How wide is the band gap in SrY₂S₄? It's approximately 3.1 eV. CsGaS₃ is a semiconductor whose band gap is around 2.78 eV.